Bandgap
- Ba0.928Ca0.072Si2: 1.17 eV
- CaHg3: 0 eV